| Material | Bandgap (eV) |
|---|---|
| BaSrZnWO6 | 3.5 |
| ZnSe0.5Te0.5 | 2.3 |